Another example is Sr3Sc2Cu2S2O5, with a band gap of around 3.14 eV. For SrIrO3, the band gap is zero. Sr0.5Rb0.5BiO3 has no band gap: it is a metal. The band gap is 6.3 eV in tristrontium aluminate (Sr3Al2O6), against 1.8 eV in strontium niobium oxynitride (SrNbO2N). Sr3GeOSe4 exhibits a band gap of around 3.52 eV. The band gap of SrCdSnS4 is approximately 2.05 eV. Strontium orthostannate (Sr2SnO4)'s band gap is 4.6 eV. The band gap of strontium yttrium tantalate (Sr2YTaO6) is about 4.7 eV. Strontium selenide (SrSe)'s band gap is around 3.81 eV.